Some typical values of the bandgap are 1.29 eV for Cs2SnI5.28Br0.72 and 3.5 eV for cadmium iodide (CdI₂).